Experimental results

[measured] C6H8O5 (P2/c, 203 K): unit cell = a = 13.49 Å
[measured] Mo2C0.92N0.08 (Pbcn): unit cell = a = 4.74 Å, b = 6.02 Å, c = 5.19 Å
[measured] CrFeNi (Fm-3m, fcc solid solution): unit cell = a = 3.6 Å
[measured] LiNd2IrO6 (P21/c): unit cell = a = 5.43 Å, b = 5.74 Å
[measured] Na2Cr2O7 (P-1): unit cell = 14.5 Å³ per atom
[measured] LaMn2Si2 (I4/mmm, powder, 295 K): unit cell = a = 4.12 Å, c = 10.62 Å
[measured] HoBi (Fm-3m, powder): unit cell = a = 6.22 Å
[measured] RbNd2CuS4 (Cmcm): unit cell = a = 4.08 Å, b = 13.95 Å, c = 13.96 Å, 24.8 Å³ per atom